Band gap
- Sr2CrNbO6: 2.36 eV
- SrSn4: 0 eV
- KSrPS4: 3.92 eV
- BaSrTa2(NO2)2: 1.95 eV
- Sr0.95Ti0.995Cu0.005O3: 3.3 eV
- Sr(RuO3)2: 0.4 eV